Cs2NaLu0.995Ce0.005Br6
Band gap: 6.46 eV

CePt3Si
Band gap: 0 eV